PrAg2In is metallic, so its forbidden gap is 0 eV.

Consider HgIn2S4, which has a forbidden gap of approximately 2.0 eV.

BaIn2O4 is a semiconductor with a forbidden gap of approximately 2.8 eV.

The conduction band of InI3 (P21/c) lies 2.71 eV above its valence band.

Ba2BiInS5 is a semiconductor with a forbidden gap of 1.55 eV.

The forbidden gap in NdInO3 amounts to approximately 4.13 eV.